Bandgap
- AgCdAsS3: 2.2 eV
- strontium hexaaluminate: 7.6 eV